Ba2YNbO6
Gap: 3.8 eV

Nb3Pb
Gap: 0 eV

Rb7NbAs4
Gap: 1.8 eV

Nb6C5
Gap: 0 eV

NbB
Gap: 0 eV

NbGe2
Gap: 0 eV

Nb3Ag
Gap: 0 eV

Nb3Se12I
Gap: 0.2 eV

Bi2GaNbO7
Gap: 2.75 eV

Nb2Pt
Gap: 0 eV